Table 5. Bandgap of some solids
Material	E_g (eV)
LaRhIn5	0
Ca2InSbO6	4.5